For Cs2PtCl6, Eg = 2.16 eV. Cs4GeP4Se12 possesses a band gap of 2.0 eV. Going from CsPbBr2.4Cl0.6 to Cs2Ag2SnS4, the band gap rises from 2.41 eV to 2.72 eV.